Table 5. Band gap of some solids
Material	E_g (eV)
KSnSb	0.54
Pd2SnU2	0
Sn3PO4F3	4.31
SnPbO3	2.8
Cu3NaSn2O6	2.2
SnTa3	0
Ga4SnS7	3.1
copper cadmium tin sulphide	1.38
tin(IV) iodate	3.96
CsSn2Br5	3.3